Reported measurements

As measured, Pb1.8Bi0.2Pd (I4/mcm, McMillan) is found to have an electron–phonon coupling constant of 0.69.